| Compound | Band gap (eV) |
|---|---|
| zirconium pentatelluride (ZrTe5) | 0.07 |
| zirconium nitride (ZrN) | 0 |